HgEuGeSe4 is a semiconductor. Its band gap is about 1.97 eV. Another example is GeAs2, with a band gap of about 1.06 eV. For Ag2SrGeS4, the band gap is 1.73 eV. The band gap of GeS2 is 3.4 eV. Mg2Ge0.8Si0.2 has a 0.71 eV band gap. CoGe2 is a metal, with no band gap. E_g(Cu2EuGeS4) = 2.32 eV. GeBi4Te7 is a narrow-gap material with a band gap of 0.21 eV. TiGe2 is a metallic conductor, and has no band gap. E_g(GdCrO3) = 3.21 eV.